H5C6BrO2 (I41/a, 293 K) by measurement -> unit cell a = 19.25 Å, c = 6.921 Å, 11.45 Å³ per atom
C4H5N3S (P-1, 113 K) by measurement -> unit cell a = 6.456 Å, b = 6.558 Å, c = 6.791 Å
UIr (P21) by measurement -> unit cell 20.57 Å³ per atom
Fe1.893Al0.107O3 (R-3c) by measurement -> unit cell a = 5.028 Å, c = 13.758 Å
CsBiF6 (R-3, powder) by measurement -> unit cell c = 8.274 Å
NbCoTe2 (P21/c, powder) by measurement -> unit cell a = 8.161 Å, b = 6.298 Å, c = 7.852 Å
H6C5S5Br2 (P-1, 150 K) by measurement -> unit cell 15.77 Å³ per atom
Li2MgFe2O5 (Fm-3m) by measurement -> unit cell a = 4.171 Å